CsSc(SeO3)2
Band gap: 5.2 eV

Pd3Bi2Se2
Band gap: 0 eV

CsCe2CuSe4
Band gap: 1.55 eV

CuSbPbS1.5Se1.5
Band gap: 1.06 eV

Bi2TeSe2
Band gap: 0.25 eV

BaIn2Se4
Band gap: 2.62 eV